V2Zn3O8 has an energy gap of 2.96 eV.

Going from K2Ti6O13 to K2La2Ti3O10, the energy gap rises from 3.5 eV to 3.6 eV.

Tm(IO3)3 is known to have an energy gap of 4.1 eV.